| Crystal | Bandgap (eV) |
|---|---|
| Cu1.93Zn0.98Si1.03Se4 | 2.22 |
| Co2Si | 0 |